| Crystal | $E_g$ (eV) |
|---|---|
| SnSe0.9Te0.1 | 0.76 |
| antimony telluride iodide (SbTeI) | 1.28 |
| Cd0.95Mn0.05Te | 1.66 |
| VAl(TeO4)2 | 2.9 |
| cesium hexaiodotellurate(IV) (Cs2TeI6) | 1.5 |
| Cd0.9432Zn0.0568Te | 1.55 |